Gap
- niobium(II) oxide: 0 eV
- zinc orthogermanate: 4.68 eV
- Ba5Nb4O15: 3.8 eV
- chromium(III) oxychloride (CrOCl): 2.8 eV
- MnO2 (β): 0.26 eV
- Cu(OH)Cl: 2.4 eV
- silver(I) selenite: 3.72 eV
- gadolinium ferrite: 2.21 eV
- Sr2InSbO6: 4.2 eV
- ThSO: 2.22 eV